Band gap
- KZn₂BO₃Cl₂: 6.39 eV
- CeTi₂O₆: 2.7 eV
- KV₃O₈: 1.91 eV
- Pb₂VO₂(SeO₃)₂Cl: 2.41 eV
- LaOBr: 5.35 eV
- FeVO₄: 2.1 eV
- CdGa₂O₄: 3.5 eV
- Ce₄Se₃O₄: 1.69 eV
- MgWO₄: 4.06 eV
- Bi0.5Na0.5TiO3: 3.3 eV